Band gap
- RbEuAsS₃: 2.0 eV
- Gd₂Ti₂S₂O₅: 1.88 eV
- chromium(III) sulfide: 0.9 eV
- Ir₆In₃₂S₂₁: 1.48 eV